Eg(Ti0.96Cu0.04O2) = 3.06 eV.

For Cs3Cu2I5, Eg = 3.8 eV.

The forbidden gap of SrCu2O2 is approximately 3.3 eV.

CuInS0.4Se1.6 is characterized by a forbidden gap of about 0.99 eV.